What is the band gap of Mn? It has none, as it is a metal.

It takes 1.75 eV to lift an electron across the band gap of Cd0.89Mn0.11Te.

MnP is a metal ($E_g$ = 0 eV).

HoMnO₃ exhibits a band gap of 1.35 eV.